Ga0.8In1.2Se3 exhibits a bandgap of 2.19 eV. CdSe has a bandgap of 1.74 eV. The accepted value for the bandgap of SnS0.34Se1.66 is 1.41 eV. AgGaSiSe₄ is known to have a bandgap of approximately 2.63 eV. RbHfCuSe₃ is a semiconductor. Its bandgap is 1.2 eV. For CsCdDySe₃, the bandgap is 2.57 eV.